CeIn3 has no bandgap: it is a metal. CeCoGe3 is a metal (Eg = 0 eV). For CeV2BiO8, the bandgap is around 1.69 eV. The valence and conduction bands of CeErS3 are separated by 1.3 eV. CeAuAl3 is a metal (Eg = 0 eV). CeAl4Ni is a metallic conductor, and has no bandgap.